Values from experiment

- CeAgSb2 (P4/nmm, in the basal plane, up to 300 K, from a Curie–Weiss fit, on a single crystal): effective paramagnetic moment (measured) 2.5 μB
- NdNiSn (Pnma, fitted above 50 K, from the magnetic susceptibility, on a polycrystal): effective paramagnetic moment (measured) 3.7 μB